Sc6RhTe2 is a metal, with no bandgap. VRe3 is a metal (E_g = 0 eV). What is the bandgap of Re2Sc? It has none, as it is a metal. ReSeS is a semiconductor with a bandgap of 1.39 eV. Mo3Re has a bandgap of 0 eV. It is a metal. MoRe is a metallic conductor, and has no bandgap. For W3Re, the bandgap is zero. For Re24Ti5, the bandgap is zero. For Ta2Re3, the bandgap is zero. Ce2Re3Si5 is a metal (E_g = 0 eV).